formula & method & Vickers hardness [GPa] \\
\hline
Nb0.5Hf0.5B2 (P6/mmm, 97.4% dense, load 3 N) & experiment & 18.47 \\